Table 2. Energy gap of some solids
Material	$E_g$ (eV)
LaFeSiH	0
Ge₂Ir₂La	0